Experimental results

HfCo2 (Fd-3m): Critical Co fraction x in Hf(Fe1-xCox)2 at which the spontaneous moment collapses and ferromagnetism vanishes; the Co-richer side is paramagnetic, so about 35% of the Co in HfCo2 must be replaced by Fe before a spontaneous moment appears by measurement -> value 0.65 Co fraction x of the Fe/Co sites